Eg(ruthenium diantimonide) = 0.3 eV.

SbTa3 is a metal (Eg = 0 eV).

Take the energy gap of RbSb to be approximately 0.88 eV.

The energy gap of Sb1.97Cr0.03Te3 (0.17 eV) is narrower than that of Ge8Sb2Te11 (0.58 eV).

Cd(SbO3)2 is a wide-gap material. Its energy gap is around 3.48 eV.

Eg(Y2InSbO7) = 2.62 eV.

The valence and conduction bands of silver orthothioantimonite are separated by about 1.8 eV.

GaAs0.25Sb0.75 has an energy gap of approximately 0.68 eV.

Sr2InSbO6 is known to have an energy gap of 4.2 eV.